| Compound | Band gap (eV) |
|---|---|
| Cd(SbO3)2 | 3.48 |
| GdV2BiO8 | 2.6 |
| Bi2O2(OH)(NO3) | 3.24 |
| distrontium magnesium disilicate (Sr2MgSi2O7) | 7.0 |